Take the band gap of ZnSnP2 (chalcopyrite) to be 1.66 eV.

Li0.95Zn0.05Ge1.95Ga0.05N3 has a 3.81 eV band gap.

What is the band gap of Ru2YZn20? It has none, as it is a metal.

The band gap of Zn0.83Cd0.17Se (2.49 eV) is narrower than that of ZnO (3.35 eV).

ZnGaTe2 is characterized by a band gap of approximately 1.2 eV.